It takes approximately 1.45 eV to lift an electron across the band gap of Cu2CdGeS0.8Se3.2.

Cu2EuGeSe4 has a band gap of 1.74 eV.

What is the band gap of Ru2Ge3 (high-temperature)? It is 0.34 eV.

Consider germanium(II) telluride, which has a band gap of 0.7 eV.

Ag4Ge is a metal (Eg = 0 eV).

Take the band gap of CsSn0.66Ge0.34Br3 to be around 1.9 eV.

CsSmGeSe4 is a semiconductor with a band gap of 2.2 eV.

Cr3Ge has a band gap of 0 eV. It is a metal.

LiGe2N3 has a 4.16 eV band gap.

Manganese germanium nitride (MnGeN2) (Eg = 2.5 eV) is a semiconductor.